Some typical values of the energy gap are 2.05 eV for RbZnAgS2, 0.26 eV for Ca(ZnSb)2, 3.67 eV for ZnS, 0 eV for Ag5Zn8, 1.2 eV for FeZnMo3O8 and 3.7 eV for K2Zn3S4.